Experimental results

CdAs2 (I4122, polycrystal): Upper limit on the solubility of Mn, counted as MnAs, in solid CdAs2 crystallised from the melt with excess MnAs: no more than this much dissolves, and the CdAs2 diffraction peaks do not shift (a bound, not a measured amount) | experimental | value 1 mol % MnAs